Table 4. Band gap of some solids
Material	Eg (eV)
Er2Ti2S2O5	1.94
ErPdSb	0.28
Er2S3	2.58
NaEr(MoO4)2	3.69